The bandgap in Cd5Te4Se amounts to 1.43 eV. The accepted value for the bandgap of Cd4P2Cl3 is around 2.21 eV.